Experimental results

Cd2As3I (Cc) was studied experimentally, and its unit cell equals 26.35 Å³ per atom.